The bandgap is 2.1 eV for Tl4GeS4, 1.3 eV for Tl2SnSe3, 0 eV for LaTl3, 1.3 eV for thallium arsenic selenide (Tl3AsSe3), 1.6 eV for Tl2Mn2O7, 2.45 eV for thallium thiogallate, 0.19 eV for Tl4PbTe3, 1.2 eV for thallous sulfide, 0 eV for elemental thallium (Tl) and 2.38 eV for TlInGe2Se6.